Experimental results

formula, source, quadrupole coupling [MHz]
"VB2 (P6/mmm, for ¹¹B, by nuclear magnetic resonance, for B)", experimental, 0.4
"MgB2 (P6/mmm, for ²⁵Mg, at room temperature, by nuclear magnetic resonance, on a powder, for Mg)", experimental, 1.5
"Re (P63/mmc, for ¹⁸⁷Re, at 4.2 K, by nuclear acoustic resonance, for Re)", experimental, 255
"Gd (P63/mmc, for ¹⁵⁵Gd, at 4.2 K, by Mössbauer spectroscopy, on a polycrystal, for Gd)", experimental, 108
"NaNbO3 (Pmc21, for ²³Na, the larger of two sites, by nuclear magnetic resonance, on a sample made by solid-state synthesis, for Na)", experimental, 2.1
"CaCO3 (R-3c, give or take 0.1, for ⁴³Ca, by nuclear magnetic resonance, for Ca)", experimental, 1.4